Experimental results

- RuAl (Pm-3m, powder): formation enthalpy (experimental) -124.1 kJ/mol
- PtS2 (P-3m1, at 298 K): formation enthalpy (experimental) -110 kJ/mol
- KClO3 (P21/m, 298.15 K): formation enthalpy (experimental) -397.7 kJ/mol
- Al2Si2H4O9 (Cc, powder, 298 K): formation enthalpy (experimental) -4107 kJ/mol
- MgSO4 (Pnma, powder, 298.15 K): formation enthalpy (experimental) -1290 kJ/mol
- Ge4Bi2Te7 (R-3m, powder, 298 K): formation enthalpy (experimental) -320.3 kJ/mol
- Cr23C6 (Fm-3m, 298 K): formation enthalpy (experimental) -289.9 kJ/mol
- Hf2Rh (Fd-3m, give or take 0.016): formation enthalpy (experimental) -201 kJ/mol
- Nd2O3 (P-3m1, powder, 298.15 K): formation enthalpy (experimental) -1807 kJ/mol
- TiAl3 (I4/mmm, at 298 K, by direct reaction calorimetry): formation enthalpy (experimental) -148 kJ/mol
- Y3Pd4 (R-3, powder): formation enthalpy (experimental) -649.6 kJ/mol
- HgSO4 (Pmn21, powder): formation enthalpy (experimental) -707.4 kJ/mol